Researchers measured InBO3 (R-3c) and found that its unit cell is a = 4.818 Å, c = 15.429 Å.

Researchers measured Bi0.75Sb1.22S3.04 (Pnma) and found that its unit cell is a = 11.26 Å, b = 3.87 Å, c = 11.19 Å.

Researchers measured Zn(ReO4)2 (P-3m1, 295 K) and found that its unit cell is c = 6.159 Å.

When MnAlGe (P4/nmm) is measured, the unit cell is a = 3.914 Å, c = 5.933 Å, 15.15 Å³ per atom.

When PWO5 (Pna21) is measured, the unit cell is a = 11.174 Å, b = 6.55 Å, c = 5.228 Å, 13.67 Å³ per atom.

When MgIrSi (Pnma, powder, orthorhombic TiNiSi-type, Pnma setting) is measured, the unit cell is a = 6.574 Å, b = 4.015 Å, c = 6.969 Å.

When Tm2SiO5 (P21/c) is measured, the unit cell is 12.20 Å³ per atom.

Researchers measured GeP2H14C5O2F4 (Cmce, 120 K) and found that its unit cell is a = 13.533 Å, b = 11.142 Å, c = 14.62 Å, 9.84 Å³ per atom.

When K3CrO8 (I-42m, 173 K) is measured, the unit cell is a = 6.694 Å, c = 7.574 Å, 14.14 Å³ per atom.

Researchers measured BaLaNiSbO6 (C2/m, 300 K) and found that its unit cell is b = 5.691 Å.

Researchers measured Li6Zr2O7 (C2/c) and found that its unit cell is b = 5.989 Å, c = 10.2 Å.

When Sr2ZnO2Cl2 (I4/mmm, powder, 295 K) is measured, the unit cell is a = 4.07 Å, c = 15.201 Å.